{"formula": "LaNiO3 (R-3c, powder, 295 K): Lowest Eu fraction x studied at which La1-xEuxNiO3 is orthorhombic (Pbnm) instead of rhombohedral (R-3c) at room temperature; the next lower sample, x = 0.2, is still rhombohedral", "source": "experimental", "value [Eu fraction of La sites]": 0.4}